Band gap
- Ni0.5Zn0.5Fe2O4: 2.02 eV
- Cu1.95Zn1.00Ge0.37Si0.64Se4: 1.78 eV
- MgZn2: 0 eV
- BaZn(SeO3)2: 3.8 eV
- lithium zinc phosphide: 2.04 eV
- CaZn2N2: 1.9 eV